Measured properties

| formula | effective paramagnetic moment [μB], measured |
|---|---|
| EuZn2Sb2 (P-3m1, in the basal plane, up to 400 K, from the magnetic susceptibility, on a single crystal) | 7.9 |
| Ce3TiSb5 (P63/mcm, fitted above about 175 K, by a Curie–Weiss fit to susceptibility, on a single crystal) | 2.6 |
| UIn3 (Pm-3m, from a Curie–Weiss fit, on a single crystal) | 3.2 |
| CeRu4Sn6 (I-42m, fitted above 50 K, from a Curie–Weiss fit, on a polycrystal) | 2.4 |
| BaGdCuSe3 (Cmcm, from a Curie–Weiss fit) | 7.8 |
| GdGe3Ni (Cmmm, from the paramagnetic susceptibility) | 8 |
| Tb2CoGa8 (P4/mmm, along c, up to 300 K, from the magnetic susceptibility, on a single crystal) | 9.7 |
| CeMg12 (I4/mmm, along c, fitted from 100 to 300 K, from a Curie–Weiss fit, on a single crystal) | 2.7 |
| GdInRh (P-62m, by magnetic susceptibility, on a polycrystal) | 8 |
| HoTaO4 (C2/c) | 11 |